Table 2. Band gap of some solids
Material	E_g (eV)
HoMo6Se8	0
HfS1.36Se0.64	1.66
NaZrCuSe3	1.0
Sr4V2(Se2O7)3	2.66